Bandgap
- CeORuP: 0 eV
- Co(SbO₃)₂: 1.82 eV
- Gd₂O₃: 5.3 eV
- YbFeO₃: 2.1 eV
- PbTa₄O₁₁: 3.8 eV
- LaTaON₂: 2.0 eV
- Gd₂SO₂: 4.6 eV
- FeNbO₄: 2.05 eV
- Sr₂CdTeO₆: 3.8 eV
- Pb₂TiOF(SeO₃)₂Cl: 3.34 eV